The forbidden gap is 3.59 eV for cadmium telluromolybdate, 0 eV for Mo3Ru, 0 eV for TmMo6S8, 0 eV for SmMo6Se8, 2.2 eV for NiMoO4 (C2/m), 0 eV for molybdenum mononitride, 5.25 eV for Ba3Si6O12N2, 6.2 eV for Si4Al2O2N6, 3.0 eV for thorium nitride fluoride and 1.2 eV for lanthanum tungsten nitride (LaWN3).